The valence and conduction bands of Pb0.4Ca0.3Sr0.3MoO4 are separated by about 3.4 eV. Take the band gap of Ca4Bi6O13 to be around 2.82 eV. Another example is Ca5Sb2(NH)2, with a band gap of 1.88 eV. CaTl3 has no band gap: it is a metal.